CeMo2Si2C is a metal, with no forbidden gap.

How wide is the forbidden gap in SiHO0.14? It's approximately 2.47 eV.